The valence and conduction bands of silver metagermanate (Ag₂GeO₃) are separated by about 1.8 eV.

The bandgap of YZnAsO is about 1.9 eV.

For sodium hexatitanate, E_g = 3.5 eV.

For magnesium tungsten oxide, E_g = 4.06 eV.